The bandgap of cobalt disulfide is 0 eV, as it is metallic.

Ti2Co is a metal (Eg = 0 eV).

Consider cobalt dichloride (CoCl2), which has a bandgap of approximately 3.35 eV.

For LuCoC2, the bandgap is zero.

The bandgap of EuCo2Si2 is 0 eV, as it is metallic.

PuCoGa5 has no bandgap: it is a metal.